lanthanum oxybromide (LaOBr)
Bandgap: 5.35 eV

rubidium molybdenyl iodate (RbMoO3(IO3))
Bandgap: 3.1 eV

bismuthyl iodide
Bandgap: 1.79 eV

Ca3SiO
Bandgap: 0.87 eV

lithium triniobate (LiNb3O8)
Bandgap: 3.71 eV

yttrium orthoferrite
Bandgap: 2.6 eV